Laboratory data

C12H14N6Ni (P-1, 293 K) by measurement -> unit cell 10.25 Å³ per atom
Li2AlAg (F-43m) by measurement -> unit cell a = 6.35 Å
TaIrTe4 (Pmn21, layered orthorhombic Pmn2_1) by measurement -> unit cell a = 3.77 Å
C7H8N2O2 (Cc, 150 K) by measurement -> unit cell 9.56 Å³ per atom
C10H11ClN2O4 (P1, 118 K) by measurement -> unit cell 9.87 Å³ per atom
Ti1.015Mo3.93C0.055 (Im-3m) by measurement -> unit cell a = 3.155 Å
MgAgP3O9 (Pcca) by measurement -> unit cell a = 13.888 Å, b = 10.73 Å, c = 9.973 Å, 13.27 Å³ per atom
Ca2Al9Pt3 (Cmcm, 293 K) by measurement -> unit cell a = 13.105 Å, b = 7.617 Å, c = 9.479 Å, 16.90 Å³ per atom
ZrTe (P-6m2, powder) by measurement -> unit cell a = 3.76 Å, c = 3.86 Å
MgSn4Ru (I4/mcm) by measurement -> unit cell a = 6.747 Å, c = 11.181 Å
RhTe6Cl3 (R-3c, 293 K) by measurement -> unit cell a = 14.248 Å
Ce6Mg23Ge (Fm-3m, powder, 298 K) by measurement -> unit cell a = 14.597 Å